Measured properties

| formula | nanoindentation hardness [GPa], measured |
|---|---|
| GaSe (P-6m2) | 2 |
| Mg2Zn11 (Pm-3, polycrystal) | 3.76 |